CsPbBr2Cl is known to have a bandgap of 2.57 eV. Cs2ZnSn3Se8 exhibits a bandgap of 2.12 eV. Cs3Bi1.2Sb0.8Br9 exhibits a bandgap of approximately 2.47 eV. What is the bandgap of CsTaN2? It is approximately 2.2 eV. Cs4GeP4Se12 ($E_g$ = 2.0 eV) is a semiconductor. For CsAgCdS2, the bandgap is around 2.42 eV. CsGdZnS3 is a wide-gap material with a bandgap of 3.7 eV. Another example is Cs2HgSn3S8, with a bandgap of approximately 2.72 eV. Cesium nonachlorodibismuthate (Cs3Bi2Cl9) is known to have a bandgap of 3.28 eV. The accepted value for the bandgap of Cs3Bi0.96Sb1.04Br9 is approximately 2.47 eV.